Sr2CeIrO6's gap is about 0.3 eV. SrCu2Sb2 is metallic, so its gap is 0 eV. For SrSn4, the gap is zero. Sr3Sc2Ag2Se2O5 possesses a gap of 2.4 eV. The gap is 2.72 eV in SrHgSnS4, against 0.63 eV in SrAlSiH.